Laboratory data

KTaO3 (Pm-3m, 298 K) by measurement -> unit cell a = 3.988 Å, 12.69 Å³ per atom
La0.14Y0.86 (P63/mmc) by measurement -> unit cell a = 3.678 Å, c = 5.793 Å
C9H7NO2 (P-1, 100 K) by measurement -> unit cell 9.52 Å³ per atom
Rb2AgNbS4 (Fddd) by measurement -> unit cell a = 5.931 Å
La9Sb16Br3 (P63/m, 293 K) by measurement -> unit cell a = 21.232 Å, c = 4.323 Å, 30.14 Å³ per atom
Tm2Ni2In (Cmmm, polycrystal) by measurement -> unit cell a = 3.881 Å, b = 14.046 Å, c = 3.613 Å
Sn2SbS2I3 (Cmcm) by measurement -> unit cell b = 14.059 Å
La6S4BrN3 (Pnma) by measurement -> unit cell a = 11.592 Å, b = 4.109 Å, c = 27.656 Å, 23.52 Å³ per atom
EuYb2O4 (Pnma, powder) by measurement -> unit cell b = 3.356 Å
TiNiO3 (R3c, film) by measurement -> unit cell a = 5.039 Å, c = 13.84 Å
Cu2FeGeS4 (I-42m, polycrystal) by measurement -> unit cell a = 5.336 Å, c = 10.522 Å
SmPO4 (P21/c, powder) by measurement -> unit cell b = 6.89 Å
Dy2Al3Si2 (C2/m) by measurement -> unit cell 18.78 Å³ per atom
FeRu (P63/mmc) by measurement -> unit cell c = 4.195 Å
ZnH12C6N4Cl2 (P2/c, 100 K) by measurement -> unit cell 11.72 Å³ per atom
LiPPbO4 (Pna21, 296 K) by measurement -> unit cell a = 8.027 Å, b = 18.689 Å, c = 4.965 Å, 13.30 Å³ per atom
YPt2 (Fd-3m) by measurement -> unit cell a = 7.576 Å, 18.12 Å³ per atom
Co(IO3)2 (P21) by measurement -> unit cell a = 10.939 Å, b = 5.071 Å, c = 10.936 Å
Ba2TiSi2O8 (P4bm) by measurement -> unit cell a = 8.518 Å, c = 5.211 Å, 14.54 Å³ per atom
H6C5N2 (I-4, 168 K) by measurement -> unit cell a = 13.799 Å, c = 10.876 Å, 9.96 Å³ per atom
Ca2Ta2O6F (Fd-3m) by measurement -> unit cell a = 10.421 Å, 12.86 Å³ per atom
RbGeBiS4 (P21/c, 153 K) by measurement -> unit cell 27.41 Å³ per atom
TiTl2I6O18 (R-3, 296 K) by measurement -> unit cell a = 11.417 Å, c = 11.395 Å, 15.88 Å³ per atom
CaPSe3 (P21/c) by measurement -> unit cell a = 6.859 Å
GdVO4 (I41/amd) by measurement -> unit cell a = 7.19 Å, c = 6.33 Å
ErCrO3 (Pnma, powder, 295 K) by measurement -> unit cell a = 5.521 Å, b = 7.526 Å, c = 5.229 Å
Sr2ZnN2 (I4/mmm) by measurement -> unit cell a = 3.857 Å, c = 12.935 Å, 19.24 Å³ per atom
La2CoIr0.25Ti0.75O6 (P21/c, 295 K) by measurement -> unit cell a = 5.561 Å, b = 5.595 Å
KFe2S3 (Cmcm, powder) by measurement -> unit cell a = 9.041 Å, b = 11.03 Å, c = 5.418 Å
PbWO4 (I41/a, 290 K) by measurement -> unit cell a = 5.432 Å, c = 12.048 Å, 14.81 Å³ per atom
NdIn4Au2 (Pnma, 293 K) by measurement -> unit cell a = 18.406 Å, b = 4.611 Å, c = 7.407 Å, 22.45 Å³ per atom
GdGa1.23Si0.77 (I41/amd, 120 K) by measurement -> unit cell a = 4.13 Å